Reported measurements

- CdS (P63mc): Decrease of the band gap of wurtzite CdS per 1 mol% of S replaced by O (1 mol% = 2e20 O per cm3), in the dilute range up to about 1 mol%; a positive value means the gap narrows: value (lab-measured) 90 meV per mol% O